IrSi3As3 is a semiconductor. Its band gap is around 1.2 eV. SrNi5As3 is a metallic conductor, and has no band gap. For V3As, the band gap is zero. The conduction band of In0.7Ga0.3As lies about 0.58 eV above its valence band. What is the band gap of LaOs4As12? It has none, as it is a metal. GeAs2 has a wider band gap (1.06 eV) than FeAs2 (0.2 eV). BaFe2As2 is a metal (E_g = 0 eV). CuPbAsS3's band gap is 1.33 eV. BaFe4As12 is a metal, with no band gap.